| Crystal | E_g (eV) |
|---|---|
| tantalum digermanide | 0 |
| Ba2ScTaO6 | 4.66 |
| terbium tantalate (TbTaO4) | 4.0 |
| diterbium trioxide (Tb2O3) | 3.8 |
| terbium | 0 |
| KTbSe4 | 1.65 |
| TbCo9Si4 | 0 |
| Tb4GaSbS9 | 2.44 |
| Mo3Tc | 0 |
| rubidium hexabromotellurate | 2.19 |